Ca2.5Sr0.5Ti2O7 is a wide-gap material whose band gap is approximately 3.9 eV. What is the band gap of Sr0.93La0.07TiO3? It is 3.15 eV. With a band gap of approximately 2.77 eV, Sr2CoGe2S6O is a semiconductor. Sr2ZnSn2OS6 has a wider band gap (3.52 eV) than Sr3SbN (1.15 eV). With a band gap of around 1.73 eV, Ag2SrGeS4 is a semiconductor. How wide is the band gap in SrBiClO2? It's 3.5 eV. The conduction band of strontium sulfide (SrS) lies 4.1 eV above its valence band. What is the band gap of SrNi2Ge2? It has none, as it is a metal. SrAlSiH is known to have a band gap of 0.63 eV.